PdTe has a bandgap of 0 eV. It is a metal. GaTe is known to have a bandgap of about 1.66 eV. Te2P2O9's bandgap is around 4.3 eV. The bandgap is 0.94 eV in CuIn5Te8, against 0.2 eV in Bi2Te1.6S1.4. CrSiTe3 is a narrow-gap material with a bandgap of 0.4 eV. Zn3V2TeO10 is a semiconductor. Its bandgap is around 2.96 eV. Going from Ga2Se1.2Te1.8 to K2TeI6, the bandgap rises from 1.3 eV to 1.38 eV. NaScTe2 is a semiconductor with a bandgap of about 1.2 eV.